Values from experiment

formula	highest zone-centre phonon (experimental) [cm⁻¹]
InP0.64Sb0.36 (F-43m)	295